CrTaO4 is a semiconductor whose band gap is 2.82 eV. For CrSiTe3, the band gap is 0.4 eV. What is the band gap of Cr3Si? It has none, as it is a metal. The band gap of Cr2B is 0 eV, as it is metallic.